Cs2Ga2Se5 has a 2.08 eV band gap.

Consider FeGa2.724Al0.276, which has a band gap of around 0.42 eV.

InGaZn9O12 (Eg = 3.02 eV) is a wide-gap material.

The conduction band of PbGa2GeS6 lies approximately 2.37 eV above its valence band.

Eg(In0.93Ga0.07As) = 0.48 eV.

Cu0.675Ga0.62Ge0.365S2 is characterized by a band gap of approximately 2.24 eV.

Eg(CuAl0.75Ga0.25O2) = 3.17 eV.

UPtGa is a metal, with no band gap.

GaTe0.6Se0.4 has a band gap of around 1.78 eV.

Ga2Mo2C is metallic, so its band gap is 0 eV.